LiAlB₁₄
Band gap: 1.82 eV

Y₂AlGe₃
Band gap: 0 eV

silver aluminium telluride (AgAlTe₂)
Band gap: 2.27 eV

FeGa2.466Al0.534
Band gap: 0.35 eV

(Al0.17Ga0.83)2O3
Band gap: 4.98 eV

Au₅Al₂
Band gap: 0 eV

SrAlSi
Band gap: 0 eV

Al₂Ru
Band gap: 0.3 eV

Si₄Al₂O₂N₆
Band gap: 6.2 eV

lanthanum aluminum oxide (LaAlO₃)
Band gap: 5.6 eV